Reported measurements

## Ho2Mn2O7 (Fd-3m, powder, 295 K)
Experimental results
unit cell: a = 9.907 Å

## C8H6Cl2LiN2O5 (P-1, 120 K)
Experimental results
unit cell: 12.07 Å³ per atom

## SnSb (Fm-3m)
Experimental results
unit cell: a = 6.13 Å, 28.79 Å³ per atom

## H12RuC4S2NCl3O3 (P21/c, 293 K)
Experimental results
unit cell: 12.57 Å³ per atom

## C16H8Br4Cl4GaS4Se8 (Ibam, 293 K)
Experimental results
unit cell: a = 7.205 Å, b = 35.506 Å, c = 13.063 Å

## Ti4Bi2O11 (C2/c)
Experimental results
unit cell: 12.20 Å³ per atom

## PrMgGa (P-62m)
Experimental results
unit cell: a = 7.479 Å, c = 4.531 Å, 24.39 Å³ per atom

## CoHgC4Se4N4 (I-4, 213 K)
Experimental results
unit cell: a = 11.281 Å, c = 4.621 Å, 21.00 Å³ per atom

## EuPdIn4 (Cmcm)
Experimental results
unit cell: a = 4.548 Å

## KEuPO4 (Pnma)
Experimental results
unit cell: a = 7.359 Å, b = 5.569 Å, c = 9.63 Å, 14.10 Å³ per atom

## BH3O3 (P32, 297 K)
Experimental results
unit cell: a = 7.045 Å, c = 9.561 Å, 9.79 Å³ per atom

## Be4B (P4/nmm, 295 K)
Experimental results
unit cell: a = 3.38 Å, c = 7.06 Å

## H6C6Br3N (P21/m, 133 K)
Experimental results
unit cell: 14.00 Å³ per atom

## ThNCl (P4/nmm)
Experimental results
unit cell: a = 4.095 Å, c = 6.901 Å

## Hg5In2Se8 (F-43m, powder)
Experimental results
unit cell: a = 11.888 Å

## Mn2SnC10Cl2O10 (P21/c)
Experimental results
unit cell: 17.54 Å³ per atom

## Fe3C (Pnma)
Experimental results
unit cell: a = 5.07 Å, b = 6.73 Å, c = 4.517 Å, 9.63 Å³ per atom

## V2O5 (Pmn21)
Experimental results
unit cell: a = 11.48 Å, b = 4.36 Å, c = 3.555 Å, 12.71 Å³ per atom

## GaH8C5N2Cl3 (C2/c, 100 K)
Experimental results
unit cell: 12.89 Å³ per atom

## Sr2FeWO6 (P21/c, powder, 295 K)
Experimental results
unit cell: a = 5.647 Å, b = 5.614 Å

## TaNiTe5 (Cmcm)
Experimental results
unit cell: b = 13.09 Å

## La2MnFeO6 (R-3c)
Experimental results
unit cell: a = 5.528 Å, c = 13.448 Å

## BaSm2PtO5 (P4/mbm)
Experimental results
unit cell: a = 6.685 Å, c = 5.897 Å, 14.64 Å³ per atom

## CrP3O9 (Cc)
Experimental results
unit cell: 11.93 Å³ per atom

## ZrTiO4 (Pbcn, ceramic, orthorhombic alpha-PbO2 type, disordered)
Experimental results
unit cell: b = 5.477 Å

## H2C2N (Pna21, 220 K)
Experimental results
unit cell: a = 11.659 Å, b = 9.479 Å, c = 3.77 Å, 10.42 Å³ per atom

## BaBPO5 (P3221)
Experimental results
unit cell: a = 7.133 Å, c = 7.037 Å, 12.92 Å³ per atom

## LaCu3Cr4O12 (Im-3, powder, 5 K)
Experimental results
unit cell: a = 7.311 Å

## FePt (Fm-3m)
Experimental results
unit cell: a = 3.807 Å

## Mg13Au41 (P63/mcm)
Experimental results
unit cell: a = 14.927 Å, c = 9.441 Å, 16.87 Å³ per atom

## LuFeO3 (P63cm)
Experimental results
unit cell: a = 5.965 Å, c = 11.702 Å

## UBC (Cmcm)
Experimental results
unit cell: a = 3.59 Å, b = 11.978 Å, c = 3.347 Å